Sc2Se3 has a 2.13 eV band gap. ScSi is metallic, so its band gap is 0 eV. ScAu has no band gap: it is a metal. Consider NaScTe2, which has a band gap of 1.2 eV. For ScV0.6P0.4O4, E_g = 3.2 eV. BaScCuS3 is a semiconductor whose band gap is 2.06 eV. ScVO4's band gap is 3.49 eV. Os2Sc is a metal (E_g = 0 eV). ScBr3's band gap is about 3.5 eV. Take the band gap of Ba2ScSbO6 to be 4.2 eV.